The valence and conduction bands of AgInSnSe4 are separated by 0.94 eV.

In2S3 is a semiconductor. Its energy gap is around 2.0 eV.

AgIn5Se8 has an energy gap of 1.1 eV.

Bi3In5 is a metal, with no energy gap.

For KInSnS4, E_g = 2.3 eV.

Ce2PdIn8 is a metallic conductor, and has no energy gap.